| Material | Eg (eV) |
|---|---|
| BaPtP | 0 |
| Ba2YInSe5 | 2.31 |